Table 8. Bandgap of some solids
Material	Eg (eV)
LiMgP0.83V0.17O4	3.9
sodium manganese(II) phosphate (NaMnPO4)	5.18
BaCd2P2	1.46
CsCuPSe3	2.44